UNiGa has no forbidden gap: it is a metal. UCoGa5 is a metal, with no forbidden gap. UPdSb is a metal (Eg = 0 eV). UAsS has a forbidden gap of 0 eV. It is a metal.